- Tl5Te3 (I4/mcm, calorimetric): Debye temperature (experimental) 96 K
- Tc (P63/mmc): Debye temperature (experimental) 454 K
- SrIr2 (Fd-3m, ceramic, cubic Laves phase C15 (MgCu2 type), calorimetric): Debye temperature (experimental) 214 K
- SrRuO3 (Pnma, ceramic, orthorhombic distorted perovskite, calorimetric): Debye temperature (experimental) 368 K
- MgSiO3 (Pnma, elastic, 300 K): Debye temperature (experimental) 1080 K
- Sr2CuO3 (Immm, calorimetric): Debye temperature (experimental) 470.8 K
- LiBr (Fm-3m, elastic, 300 K): Debye temperature (experimental) 244 K
- ZrPd2In (Fm-3m, ceramic, Heusler, calorimetric): Debye temperature (experimental) 236 K
- Sr2CuTe0.6W0.4O6 (I4/m, calorimetric): Debye temperature (experimental) 411 K
- TiOCl (P21/m, low-temperature dimerised phase, calorimetric): Debye temperature (experimental) 210 K
- PbTe (Fm-3m, elastic): Debye temperature (experimental) 176.9 K
- ThIr2 (Fd-3m, calorimetric): Debye temperature (experimental) 230 K
- GeIr (Pnma, polycrystal, calorimetric): Debye temperature (experimental) 160 K
- CdNi3C (Pm-3m, calorimetric): Debye temperature (experimental) 352 K
- Au (Fm-3m): Debye temperature (experimental) 165 K
- LuGa3 (Pm-3m, cubic AuCu3-type, calorimetric): Debye temperature (experimental) 232 K
- LaRhSi3 (I4mm, ceramic, BaNiSn3-type tetragonal, calorimetric): Debye temperature (experimental) 357 K
- LuOs3B2 (P6/mmm, from the low-temperature heat capacity, on a polycrystal): Debye temperature (experimental) 316 K
- CuBr (F-43m, elastic): Debye temperature (experimental) 163 K
- TaSi2 (P6222, elastic): Debye temperature (experimental) 552 K